The band-gap energy is 1.7 eV for Eu₃S₄, 4.3 eV for Eu₂O₃, 0 eV for EuCo₂P₂, 0 eV for EuFBiS₂, 1.7 eV for Eu₂CuO₄ and 0.45 eV for EuZn₂Sb₂.